tantalum nitride
Band gap: 0 eV

Ba2ScTaO6
Band gap: 4.66 eV